Consider cerium scandate, which has a gap of 2.91 eV.

PbTa₂V₂O₁₁ is a semiconductor. Its gap is 2.24 eV.

For sodium bismuthate(V), the gap is 2.6 eV.

The conduction band of manganese(III) oxide (Mn₂O₃) lies 0.45 eV above its valence band.